Table 9. Bandgap of some solids
Material	Eg (eV)
Bi(SbTe2)3	0.17
Pr2TeO2	2.6